SbNbO4 exhibits a band gap of 3.1 eV.

Nb2Pt is metallic, so its band gap is 0 eV.

Bi2GaNbO7's band gap is 2.75 eV.

KTiNbO5 is a wide-gap material. Its band gap is 3.6 eV.

What is the band gap of Nb3Cl8? It is approximately 1.12 eV.

The band gap in NbI5 amounts to 1.0 eV.